Table 7. Band gap of some solids
Material	Eg (eV)
Mg2PN3	5.0
Ca2BN2Cl	3.99
BN (hexagonal)	5.96
LiSi2N3	6.4